Experimental results

By experiment, one obtains for AlPO4 (P3121) an elastic constant C33 of 87.1 GPa.